LiCoPO₄ has a band gap of 4.6 eV.

With a band gap of approximately 4.95 eV, NaH₃(SeO₃)₂ is a wide-gap material.

Another example is BiO₂, with a band gap of 2.0 eV.

The band gap in CsIn0.33W1.67O6 amounts to around 3.5 eV.